Laboratory data

compound	unit cell (experimental)
PbCN2 (Pnma, powder, 293 K)	a = 5.555 Å, b = 3.868 Å, c = 11.754 Å
ScFeO3 (R3c)	a = 5.202 Å, c = 14.014 Å
Ca6Ag16N (Im-3m)	a = 9.784 Å, 20.36 Å³ per atom
NbClF8 (Pcca)	a = 9.981 Å, b = 5.781 Å, c = 10.522 Å, 15.18 Å³ per atom